Sm₄Se₃O₄
Bandgap: 1.9 eV

Ba₃SiO
Bandgap: 0.62 eV

strontium metaniobate
Bandgap: 4.18 eV

La₃WO₆Cl₃
Bandgap: 3.84 eV